vanadyl molybdate
Gap: 1.6 eV

ScV0.4P0.6O4
Gap: 3.61 eV

K2V3O8
Gap: 0.5 eV

Lu0.5Yb0.5VO4
Gap: 3.66 eV